Band-gap energy
- CsHgNCl2O3: 3.1 eV
- Hf3N4: 1.8 eV
- CaTaO2N: 2.4 eV
- MnGeN2: 2.5 eV